The accepted value for the forbidden gap of KAgTeS3 is about 2.4 eV. Another example is SrNdCuS3, with a forbidden gap of 1.94 eV. The forbidden gap in NaInS2 amounts to around 2.3 eV. What is the forbidden gap of La3Ge2S8I? It is around 3.1 eV.